It takes around 1.9 eV to lift an electron across the band gap of AgInS2 (chalcopyrite). The band gap of CsInTe2 is approximately 2.16 eV. Eg(Hg7InS6Cl5) = 2.54 eV. The accepted value for the band gap of In0.99Ga0.01As is approximately 0.41 eV.